The valence and conduction bands of K2ZnTe2 are separated by around 3.0 eV. Ru2YZn20 is a metal, with no band gap.